| Crystal | Band gap (eV) |
|---|---|
| BaZnSnSe4 | 1.88 |
| Na8Mn2(Ge2Se6)2 | 1.95 |
| Ba2GdInSe5 | 2.24 |
| Cu3NbS3.2Se0.8 | 2.43 |
| germanium(IV) selenide (GeSe2) | 2.5 |
| In4SnSe4 | 1.6 |